With a band gap of 1.58 eV, Re6Se8Cl2 is a semiconductor. Ba3SnSb2Se8 has a band gap of around 0.97 eV. Take the band gap of HgCr2Se4 to be 0.84 eV. What is the band gap of La3Se4? It has none, as it is a metal. The band gap in Li2HgSnSe4 amounts to around 1.93 eV. Going from Nb3Se5Cl7 to SnS1.2Se0.8, the band gap rises from 1.49 eV to 1.71 eV. The band gap of Pd2Se is 0 eV, as it is metallic. The accepted value for the band gap of Zn0.83Cd0.17Se is about 2.49 eV. Gd2SeO2 ($E_g$ = 3.6 eV) is a wide-gap material.